Experiment gives ZnO (P63mc) a positron lifetime of 159 ps.

Experiments find that Zr (P63/mmc, by positron annihilation lifetime spectroscopy, on an annealed sample) has a positron lifetime of 162 ps.

Experiment gives GaSb (F-43m, from the mean of published values) a positron lifetime of 256 ps.

Experiments find that W (Im-3m, by positron annihilation lifetime spectroscopy, on a recrystallised foil) has a positron lifetime of 105 ps.